MgSiO₃ has a band gap of 8.8 eV.

Consider MgY₆Si₂S₁₄, which has a band gap of 2.26 eV.

MgMoO₄ is a wide-gap material. Its band gap is approximately 4.97 eV.

Going from Mg₃Sb₂ to MgSrSnSe₄, the band gap rises from 0.82 eV to 1.8 eV.

Zn0.95Mg0.05O has a band gap of around 3.26 eV.